Measurements on HgC4F6 (P-1, 110 K) yield a unit cell of 13.73 Å³ per atom.
Measurements on CaCrSi4O10 (P4/ncc) yield a unit cell of a = 7.377 Å, c = 15.123 Å.
By experiment, one obtains for Fe4CoCuO8 (Fd-3m) a unit cell of a = 8.372 Å.
Measurements on Co1.9Al1.1O4 (Fd-3m) yield a unit cell of a = 8.096 Å.
By experiment, one obtains for La2O2CO3 (C2/c, powder, monoclinic type Ia) a unit cell of a = 12.239 Å, b = 7.067 Å, c = 16.465 Å.
Measurements on NaTbP2H2CO7 (P21/c, 296 K) yield a unit cell of 11.93 Å³ per atom.
By experiment, one obtains for Te2O3F2 (P-1) a unit cell of a = 5.153 Å, b = 6.257 Å, c = 6.888 Å.
Measurements on Na2NiH6C4N4O3 (P-1, 30 K) yield a unit cell of 12.29 Å³ per atom.